Ga4B2O9
Band gap: 4.46 eV

AgLu(MoO4)2
Band gap: 3.08 eV

Cu0.11Li0.89GaO2
Band gap: 3.0 eV

MnO2 (β)
Band gap: 0.26 eV

strontium dodecaaluminate
Band gap: 7.6 eV

Sr2GaO3CuS
Band gap: 2.43 eV